| Crystal | Eg (eV) |
|---|---|
| Ca2Sb2O2S3 | 2.36 |
| cadmium thiogermanate | 2.52 |
| copper cadmium tin sulphide (Cu2CdSnS4) | 1.38 |
| iron(II) sulfide (FeS) | 0.1 |